Cs₂Ga₂Se₅ has a wider energy gap (2.08 eV) than Ga₂GeSnSe₆ (1.98 eV).